## Ti2SnC (P63/mmc, powder, 295 K): Initial slope of the relative cell volume V/V0 with quasi-hydrostatic pressure (not biaxial strain): linear term of a quadratic fit up to 49 GPa, whose quadratic term is +3.4e-5 per GPa squared; negative means the cell shrinks under compression
Lab-measured results
value: -0.0055 1/GPa

## MgB2 (P6/mmm, powder, 295 K): Fractional contraction of the a lattice constant per GPa of hydrostatic pressure, -(1/a0) da/dP (positive means a shrinks), at room temperature up to about 0.6 GPa
Lab-measured results
value: 0.00187 1/GPa